Experiment gives ErBr3 (R-3, powder, 298.15 K) a formation enthalpy of -835.9 kJ/mol.
Experiment gives Ag3Sb (Pmmn, powder) a formation enthalpy of -0.5199 kJ/mol.
Experiment gives SnCl2 (Pnma, 298 K) a formation enthalpy of -325.1 kJ/mol.
Experiments find that HgPt (P4/mmm) has a formation enthalpy of -18.4 kJ/mol.
Experiments find that SbO2 (Pna21, 298 K) has a formation enthalpy of -453.6 kJ/mol.
Experiments find that Sb2Se3 (Pnma, at 298.15 K, by direct synthesis calorimetry) has a formation enthalpy of -128 kJ/mol.
Experiment gives Eu2O3 (Ia-3) a formation enthalpy of -1663 kJ/mol.
Experiments find that MgH8SO8 (P21/c, powder, 298.15 K) has a formation enthalpy of -2499 kJ/mol.
Experiment gives Mg2Ca (P63/mmc) a formation enthalpy of -40.18 kJ/mol.
Experiments find that RbN3 (I4/mcm, 298.15 K) has a formation enthalpy of -3.766 kJ/mol.
Experiment gives U3Si (I4/mcm, at 298 K, by calorimetry) a formation enthalpy of -105 kJ/mol.
Experiments find that AgTlTe (Pnma, 298 K) has a formation enthalpy of -63.59 kJ/mol.
Experiments find that SrS (Fm-3m, 298 K) has a formation enthalpy of -473 kJ/mol.
Experiment gives ScF3 (Pm-3m, 298 K) a formation enthalpy of -1630 kJ/mol.
Experiments find that P2O5 (R3c, from a thermodynamic assessment) has a formation enthalpy of -1505 kJ/mol.
Experiment gives ZnWO4 (P2/c, 298 K) a formation enthalpy of -1231 kJ/mol.